Some typical values of the band-gap energy are 2.6 eV for K3Rb3Zn4Sn3Se13, 1.66 eV for ZnSnP2 (chalcopyrite), 2.81 eV for Zn3In2S6, 1.55 eV for Cd0.9432Zn0.0568Te, 2.46 eV for BaZnGeSe4 and 1.47 eV for Cu2ZnSiTe4.